stannic oxide
Energy gap: 3.6 eV

lead hexaferrite
Energy gap: 2.3 eV

NdCuTeO
Energy gap: 2.26 eV

SrMnGe2O6
Energy gap: 3.39 eV

La5Cu6O4S7
Energy gap: 2.0 eV

gadolinium oxyorthosilicate
Energy gap: 5.95 eV

BaZr0.5Sn0.5O3
Energy gap: 4.2 eV

holmium(III) oxide
Energy gap: 5.3 eV

Pb2Ru2O6.5
Energy gap: 0 eV

LaGaS2O
Energy gap: 3.0 eV